Values from experiment

composition, source, effective paramagnetic moment [μB]
"CeRhSi3 (I4mm, from the magnetic susceptibility, on a single crystal)", experimental, 2.6